| Material | Eg (eV) |
|---|---|
| Sr4Ta2O9 | 4.81 |
| K2SrTa2O7 | 3.8 |
| Ag2SrGeS4 | 1.73 |
| SrPdGe3 | 0 |